Gd4O4Se3 is a semiconductor with a band gap of around 1.46 eV.

The conduction band of GaSe lies around 2.05 eV above its valence band.

The accepted value for the band gap of LiGaSe2 is about 3.57 eV.

For KHgSbSe3, $E_g$ = 1.85 eV.

Sr2Sb2Se3O2 is a semiconductor. Its band gap is 1.72 eV.

Another example is K2HgSnSe4, with a band gap of 2.01 eV.